E_g(Li2SrSiS4) = 3.94 eV.

The gap in CASN amounts to 4.91 eV.

For Ba0.928Ca0.072Si2, the gap is approximately 1.17 eV.

With a gap of approximately 4.1 eV, BaSiN2 is a wide-gap material.

The valence and conduction bands of Ag8SiSe6 are separated by 0.97 eV.

The valence and conduction bands of SiSbTe3 are separated by approximately 0.6 eV.

The gap of BaYSi4N7 is 4.9 eV.

Ce2Rh3Si5 is a metallic conductor, and has no gap.

SrAlSiH has a 0.63 eV gap.

How wide is the gap in ReSi1.75? It's 0.15 eV.